Nickel ditelluride (NiTe2) is a metal, with no band gap.

Digallium tritelluride (Ga2Te3) possesses a band gap of about 1.1 eV.

BaTeO3 (P21/m)'s band gap is 3.7 eV.

Eg(Zn3Pb3TeP2O14) = 4.9 eV.

Consider In8S2.82Te12.18, which has a band gap of 1.12 eV.

The band gap of tellurium trioxide (TeO3) is about 3.25 eV.

With a band gap of 0.16 eV, PbBi0.4Sb1.6Te4 is a narrow-gap material.

Bismuth telluride bromide is known to have a band gap of 0.62 eV.

Copper ditelluride (CuTe2) is a metallic conductor, and has no band gap.

PbBi2Te4 has a band gap of about 0.2 eV.